| Compound | Eg (eV) |
|---|---|
| iridium disulfide | 0.9 |
| La₃Ir₃O₁₁ | 0.06 |
| IrOs₃ | 0 |
| IrGe | 0 |
| Ir₆In₃₂S₂₁ | 1.48 |
| Ir₃La | 0 |
| ZrIrSb | 1.9 |
| Sr₂CeIrO₆ | 0.3 |
| Ir₃Th | 0 |
| iridium triiodide | 1.49 |